How wide is the energy gap in GaAs0.4P0.6? It's approximately 2.1 eV. The accepted value for the energy gap of Fe1.4Ga0.6O3 is 2.46 eV. CuGa0.95In0.05Se2 exhibits an energy gap of around 1.65 eV. Another example is gallium nitride, with an energy gap of about 3.4 eV.